For lead chloride fluoride (PbClF), the band gap is 5.2 eV. What is the band gap of Pb9As4S15? It is 1.6 eV. What is the band gap of Pb3Na? It has none, as it is a metal. With a band gap of around 0.35 eV, GePb4Se5 is a narrow-gap material.